{"formula": "Tb0.5Gd0.5Cu2 (Imma, 300 K)", "source": "experimental", "unit cell": "a = 4.312 Å, b = 6.858 Å, c = 7.325 Å"}
{"formula": "Mn2AlB2 (Cmmm, 296 K)", "source": "experimental", "unit cell": "a = 2.921 Å, b = 11.071 Å, c = 2.897 Å"}
{"formula": "PrCd6 (Im-3, powder)", "source": "experimental", "unit cell": "a = 15.69 Å"}
{"formula": "V2Cu3O8 (P-1)", "source": "experimental", "unit cell": "b = 5.342 Å"}
{"formula": "CsOs2O6 (Fd-3m, powder, beta-pyrochlore, cubic, 300 K)", "source": "experimental", "unit cell": "a = 10.148 Å"}
{"formula": "Mg4Ir7As6 (Im-3m)", "source": "experimental", "unit cell": "a = 8.082 Å"}
{"formula": "Sr2VTaO6 (I4/m, powder)", "source": "experimental", "unit cell": "a = 5.604 Å"}
{"formula": "C4H6O2 (P21/c, 123 K)", "source": "experimental", "unit cell": "a = 3.806 Å, b = 10.484 Å, c = 11.629 Å"}
{"formula": "Ti7O13 (P-1)", "source": "experimental", "unit cell": "b = 7.132 Å"}
{"formula": "C5H6O2N2S (P-1, 123 K)", "source": "experimental", "unit cell": "10.35 Å³ per atom"}
{"formula": "VCu3S4 (P-43m)", "source": "experimental", "unit cell": "a = 5.37 Å, 19.36 Å³ per atom"}
{"formula": "YAlPd (P-62m, powder, 300 K)", "source": "experimental", "unit cell": "a = 7.22 Å, c = 3.943 Å"}
{"formula": "MnAlGe (P4/nmm)", "source": "experimental", "unit cell": "c = 5.933 Å"}
{"formula": "MnCN10H6 (P21/c, 260 K)", "source": "experimental", "unit cell": "11.23 Å³ per atom"}
{"formula": "Y3Os8B6 (Fmmm, 295 K)", "source": "experimental", "unit cell": "a = 5.479 Å, b = 9.514 Å, c = 17.697 Å"}
{"formula": "NdP5O14 (P21/c, 190 K)", "source": "experimental", "unit cell": "12.80 Å³ per atom"}
{"formula": "RuAs2 (Pnnm)", "source": "experimental", "unit cell": "a = 5.41 Å, b = 6.17 Å"}
{"formula": "Ba2Nb2TeO10 (Pbca)", "source": "experimental", "unit cell": "a = 7.242 Å, b = 12.433 Å, c = 9.932 Å, 14.90 Å³ per atom"}
{"formula": "Sm2Ti2O7 (Fd-3m, powder, cubic pyrochlore, 5 K)", "source": "experimental", "unit cell": "a = 10.222 Å"}
{"formula": "C26H20N2O4S4 (C2/c, 293 K)", "source": "experimental", "unit cell": "a = 7.471 Å, b = 7.748 Å, c = 43.819 Å"}
{"formula": "CuHCIN (Pnma, 150 K)", "source": "experimental", "unit cell": "a = 6.913 Å, b = 9.777 Å, c = 15.75 Å, 17.74 Å³ per atom"}
{"formula": "Sm3Ga2Ni6 (Im-3m)", "source": "experimental", "unit cell": "a = 8.978 Å, 16.45 Å³ per atom"}
{"formula": "In0.8Pd2.276Cu0.924 (I4/mmm)", "source": "experimental", "unit cell": "a = 4.104 Å, c = 7.108 Å"}
{"formula": "CeCuGe (P63/mmc)", "source": "experimental", "unit cell": "a = 4.291 Å, c = 7.889 Å, 20.97 Å³ per atom"}
{"formula": "Cs2CuCl2.2Br1.8 (I4/mmm, tetragonal layered, 4 K)", "source": "experimental", "unit cell": "a = 5.222 Å, c = 16.653 Å"}
{"formula": "RbIO4 (I41/a, 297 K)", "source": "experimental", "unit cell": "a = 5.91 Å"}
{"formula": "RbEr2Cu3S5 (Cmcm)", "source": "experimental", "unit cell": "a = 3.928 Å, b = 13.897 Å, c = 16.348 Å, 20.28 Å³ per atom"}
{"formula": "ErPd3S4 (Pm-3n, powder)", "source": "experimental", "unit cell": "a = 6.624 Å"}
{"formula": "Cs2SrN12 (Cmcm)", "source": "experimental", "unit cell": "a = 12.642 Å, b = 14.545 Å, c = 11.833 Å, 18.13 Å³ per atom"}
{"formula": "CaNi3P4O14 (P21/c, powder, monoclinic trimer chain, 300 K)", "source": "experimental", "unit cell": "a = 7.309 Å, b = 7.557 Å, c = 9.354 Å"}
{"formula": "K2NiF4 (I4/mmm)", "source": "experimental", "unit cell": "a = 4.013 Å, c = 13.088 Å, 15.06 Å³ per atom"}
{"formula": "Ti2FeS4 (C2/m, powder)", "source": "experimental", "unit cell": "b = 3.428 Å"}